Mn₂B is a metal, with no gap.

The gap of B4.3C is about 2.09 eV.

B₁₂As₂ ($E_g$ = 3.47 eV) is a wide-gap material.

For BAs, $E_g$ = 1.82 eV.

TaB is a metal, with no gap.

The gap of CoB is 0 eV, as it is metallic.